The valence and conduction bands of lithium metavanadate (LiVO₃) are separated by 3.1 eV.

With a band gap of 3.5 eV, lanthanum orthovanadate is a wide-gap material.

VNi₂Al is a metal, with no band gap.

VRu is a metal ($E_g$ = 0 eV).